Some typical values of the gap are 1.48 eV for Pb9Sb22S42, 2.14 eV for Pb3O4, 0.46 eV for Ca2Pb, 0.58 eV for KPbBiSe3, 2.67 eV for PbSbO2Br and 1.59 eV for Pb19As26S58.